| Crystal | E_g (eV) |
|---|---|
| Ag2ZnGeS4 | 2.5 |
| Mg2Ge0.8Si0.2 | 0.71 |